TaSi2 (P6422, polycrystal): Solid-solubility limit of Co in hexagonal C40 TaSi2 at 1100 °C: the highest Co content found in the TaSi2 phase of multiphase Co-Ta-Si alloys, in % of all atoms (one Ta in 9 replaced would be 3.7 at.%) | measured | value 1.7 at.% Co